The gap is 3.65 eV in BaSn(PO4)2, against 1.28 eV in Li2MnSn3S8. Rb2Sn2S8 is characterized by a gap of around 2.16 eV. Consider CaSnN2, which has a gap of 2.3 eV.